The bandgap is 3.4 eV for GeS2, 0 eV for UCoGe, 1.92 eV for RbTaGeS5, 1.42 eV for Pb2GeSe4, 0.6 eV for Cr2Ge2Te6, 1.36 eV for Cu2.07Zn1.06Ge0.86Si0.10Se4, 1.0 eV for BaGe2, 1.68 eV for Ag2PbGeS4, 3.26 eV for RbGaGeS4 and 0 eV for TiGe2.